Lanthanum chromium triantimonide (LaCrSb₃) has no band gap: it is a metal.

Chromium antimony triselenide (CrSbSe₃) has a band gap of around 0.7 eV.

Bismuth iron chromium oxide's band gap is about 1.5 eV.

What is the band gap of PdCrO₂? It has none, as it is a metal.

What is the band gap of chromium(III) chloride (CrCl₃)? It is around 3.0 eV.

Neodymium chromite (NdCrO₃) has a band gap of 3.1 eV.

Dysprosium chromite possesses a band gap of around 3.28 eV.

It takes about 2.5 eV to lift an electron across the band gap of manganese chromite (MnCr₂O₄).

YCr₆Ge₆ is metallic, so its band gap is 0 eV.

CeCo₃B₂ has a band gap of 0 eV. It is a metal.